Laboratory data

| composition | unit cell, lab-measured |
|---|---|
| NiH14SO11 (P212121, 25 K) | a = 6.706 Å, b = 11.796 Å, c = 11.949 Å, 8.75 Å³ per atom |
| CH (P21/c, 296 K) | 8.82 Å³ per atom |
| H10AuC6N2Cl3O (P-1, 173 K) | 11.80 Å³ per atom |
| VClO (P2/c, powder, 2 K) | b = 7.896 Å |
| Nd3FeGaSe7 (P63, powder) | c = 6.406 Å |
| Sm3SiS6Cl (Pnma, 293 K) | a = 12.3 Å, b = 10.29 Å, c = 16.061 Å, 23.10 Å³ per atom |
| CrTe (P63/mmc, 295 K) | a = 3.97 Å, c = 6.19 Å |
| CoC8O12N6H12 (C2/c, 296 K) | 9.67 Å³ per atom |